Ta3Pb is a metal, with no band gap.

For Pb0.1Cd0.9I2, E_g = 2.96 eV.